The conduction band of LaZnAsO lies 1.5 eV above its valence band. The gap of LaIrAs is 0 eV, as it is metallic. With a gap of about 1.9 eV, LaTaO₂N is a semiconductor. LaIr₅ has no gap: it is a metal. LaCoGe₃ is a metal, with no gap. The gap of La3Ga5.5Nb0.5O14 is 3.95 eV. La₃Ir₃O₁₁ possesses a gap of 0.06 eV. La₄Re₆O₁₉ is a metallic conductor, and has no gap. For La₄Ti₃O₁₂, Eg = 3.9 eV. LaSi₂ has no gap: it is a metal.